How wide is the energy gap in Sr3SiO? It's approximately 0.84 eV.

W3Si is metallic, so its energy gap is 0 eV.